| composition | value [meV], experimental |
|---|---|
| SiC (P63mc, 4-layer polytype): Depth below the conduction band edge (positive = inside the gap) of the shallower acceptor level of dilute Ti in 4H-SiC, assigned to Ti on the hexagonal Si site; uncertainty 8 meV | 117 |
| FeSi (P213): Bulk transport gap of FeSi under a pressure of 0.9 GPa (the gap itself, not a shift), from R = R0 exp(gap/2kT) between 70 and 160 K; it widens with further pressure up to about 7 GPa | 57 |
| C (P63/mmc, film, 1 layer): Energy of the main in-plane resonant (pseudo-localized) vibration introduced by a single three-coordinated substitutional Si atom in monolayer graphene; the peak is absent in the undoped lattice | 55 |
| AlSb (F-43m): Excitation energy of the dilute Se donor in AlSb (Se normally on the Sb site, not Al) from its 1s level up to a bound excited state: the lower of its two main infrared absorption lines (line 1), at liquid-helium temperature | 117.13 |
| InP (F-43m): Ionisation energy of the dilute shallow Si donor in InP, as depth below the conduction-band minimum (positive means below it); an approximate value quoted in common for the shallow donors Si, S, Sn and Ge | 7.65 |